As measured, InAs (F-43m) is found to have a highest zone-centre phonon of 214.8 cm⁻¹.

RbC8 (Fddd, 4 K) was studied experimentally, and its highest zone-centre phonon equals 1490 cm⁻¹.

As measured, Mg2As2O7 (C2/m, powder) is found to have a highest zone-centre phonon of 1006 cm⁻¹.

Si (Fd-3m) was studied experimentally, and its highest zone-centre phonon equals 520.9 cm⁻¹.

As measured, Li2B4O7 (I41cd) is found to have a highest zone-centre phonon of 1428 cm⁻¹.

LiCrO2 (R-3m, powder) was studied experimentally, and its highest zone-centre phonon equals 589 cm⁻¹.

Bi0.6Sb1.4Te3 (R-3m) was studied experimentally, and its highest zone-centre phonon equals 159.2 cm⁻¹.

As measured, ZnWO4 (P2/c) is found to have a highest zone-centre phonon of 906 cm⁻¹.

Mg2SiO4 (Fd-3m) was studied experimentally, and its highest zone-centre phonon equals 834 cm⁻¹.

Ge2Sb2Te5 (P-3m1) was studied experimentally, and its highest zone-centre phonon equals 176.2 cm⁻¹.

Si (Fd-3m, diamond cubic) was studied experimentally, and its highest zone-centre phonon equals 520.4 cm⁻¹.

As measured, CaMoO4 (I41/a, powder, scheelite) is found to have a highest zone-centre phonon of 880 cm⁻¹.

MnCo2O4 (Fd-3m, powder, cubic spinel) was studied experimentally, and its highest zone-centre phonon equals 660 cm⁻¹.

As measured, Ti3AlC2 (P63/mmc, by Raman scattering) is found to have a highest zone-centre phonon of 663 cm⁻¹.

NiWO4 (P2/c, powder, wolframite, monoclinic) was studied experimentally, and its highest zone-centre phonon equals 891 cm⁻¹.

As measured, BiSbO4 (C2/c, powder) is found to have a highest zone-centre phonon of 783 cm⁻¹.

As measured, YAl3(BO3)4 (R32, powder) is found to have a highest zone-centre phonon of 1353 cm⁻¹.

As measured, C10Mn2O10 (C2/c, powder, 295 K) is found to have a highest zone-centre phonon of 2115 cm⁻¹.

Hg2I2 (I4/mmm) was studied experimentally, and its highest zone-centre phonon equals 194 cm⁻¹.

Ga2O3 (C2/m, beta (monoclinic)) was studied experimentally, and its highest zone-centre phonon equals 766.2 cm⁻¹.

As measured, CsF (Fm-3m, film) is found to have a highest zone-centre phonon of 127 cm⁻¹.

As measured, CIN (R3m, 78 K) is found to have a highest zone-centre phonon of 2172 cm⁻¹.

CaMoO4 (I41/a) was studied experimentally, and its highest zone-centre phonon equals 879 cm⁻¹.

As measured, C10H8N3O6V (C2) is found to have a highest zone-centre phonon of 3160 cm⁻¹.

As measured, CoO (Fm-3m, distorted rocksalt, antiferromagnetic, 8 K) is found to have a highest zone-centre phonon of 363.1 cm⁻¹.

As measured, SrFeO3 (Pm-3m, cubic perovskite, 300 K) is found to have a highest zone-centre phonon of 559 cm⁻¹.

As measured, KFe(SO4)2 (C2/m, powder) is found to have a highest zone-centre phonon of 1249 cm⁻¹.

As measured, In2O3 (R-3c, powder) is found to have a highest zone-centre phonon of 590.3 cm⁻¹.

As measured, NiO (Fm-3m, film, rocksalt, antiferromagnetic, 15 K) is found to have a highest zone-centre phonon of 404.5 cm⁻¹.

As measured, BaC6 (P63/mmc, polycrystal) is found to have a highest zone-centre phonon of 1501 cm⁻¹.

As measured, La2(WO4)3 (C2/c, powder, alpha, modulated scheelite-type, 300 K) is found to have a highest zone-centre phonon of 950 cm⁻¹.

As measured, BaTiO3 (Amm2) is found to have a highest zone-centre phonon of 532 cm⁻¹.